UCo₂Ge₂ is metallic, so its bandgap is 0 eV.

U₃Ir is a metal ($E_g$ = 0 eV).

UNiGa is a metal, with no bandgap.

For InRh₂U₂, the bandgap is zero.